compound, source, value [meV]
InSe (P63/mmc): Depth below the conduction band edge of the electron level attributed to Cl in chlorine-doped n-type InSe (positive means deeper in the gap), measured, 310
"InP (F-43m): Depth above the valence-band maximum of the acceptor level of Cd on an In site in InP, as the activation energy (±4 meV) for thermal quenching of the Cd-related luminescence above 100 K", measured, 54
"InCuSe2 (I-42d, film): Thermal activation energy (approximate) of the main capacitance step in CuInSe2, identified with acceptor A3 lying this far above the valence band maximum; the authors tentatively assign this acceptor to the In vacancy", measured, 125
"Cu2O (Pn-3m, film): Ionisation energy, above the valence band top, of the extra acceptor level that appears in Cu2O films doped with Mg (5% of cations on average, below 1% inside the grains). Mean of as-deposited and air-annealed films, +/- 9 meV; attributed to a complex of Mg with two Cu vacancies. Undoped films show only a 251 meV acceptor", measured, 125
"Cu (Fm-3m, film, 0.418 nm, (111) face): Work function of a 2.0-monolayer (0.42 nm) epitaxial Cu(111) film on Pd(111) minus that of the bare Pd(111) substrate (negative means lower than bare Pd). This is the minimum of the curve against Cu thickness; thicker films level off at -690 meV", measured, -725
"Al2GaN3 (P63mc, film, 295 K): Decrease (redshift, given as a positive number) of the room-temperature absorption edge (E perpendicular to c) of wurtzite Al0.7Ga0.3N when the Si concentration rises from 5.2e18 to 1.5e19 cm-3", measured, 40
"Ga2O3 (C2/m, film): Activation energy of the shallow Ge donor in beta-Ga2O3 (depth of its level below the conduction band edge), at a donor concentration of 1.20e18 cm-3", measured, 14
"KTaO3 (Pm-3m): Arrhenius activation energy of the dielectric relaxation assigned to 180-degree flips of nearest-neighbour Li+-Li+ dipole pairs in KTaO3 with 5% of K replaced by Li, at 1 bar", measured, 244